UIr
Bandgap: 0 eV

KInSn2S6
Bandgap: 2.17 eV